Cu (Fm-3m): Intrinsic stacking-fault energy of fcc Cu with 8.9 at.% of the Cu replaced by Al; absolute value, positive means the fault costs energy (lowered from 43 mJ/m2 in pure Cu) | experimental | value 13 mJ/m2
Co10Cr10Fe40Mn40 (Fm-3m, face-centered cubic solid solution): intrinsic stacking fault energy, fcc (111) | experimental | value 13 mJ/m2